NbReSi
Band gap: 0 eV

RuSi
Band gap: 0.26 eV

LaPdSi3
Band gap: 0 eV

Pr5Si3
Band gap: 0 eV

Sr3MgSi2O8
Band gap: 5.96 eV

LaRh3Si2
Band gap: 0 eV